Band gap
- C18H10Cl2O2S2: 2.08 eV
- InOOH: 3.7 eV
- MnAs3H4S6N: 2.08 eV
- CH4N2O: 6.18 eV
- yttrium trihydride (YH3): 2.45 eV
- dimagnesium cobalt pentahydride: 2.0 eV